bismuth pyrotitanate
Band-gap energy: 3.0 eV

Bi2MoO6
Band-gap energy: 2.7 eV

Cu6PS5Br
Band-gap energy: 2.2 eV

CsSnIBr2
Band-gap energy: 1.65 eV

Re6S8Br2
Band-gap energy: 1.7 eV

Cs2SnCl4.86Br1.14
Band-gap energy: 4.03 eV

caesium cadmium bromide
Band-gap energy: 4.1 eV

CsPbBrCl2
Band-gap energy: 2.88 eV

Ba1.812H2.618Br
Band-gap energy: 3.1 eV

Pb4SeBr6
Band-gap energy: 1.6 eV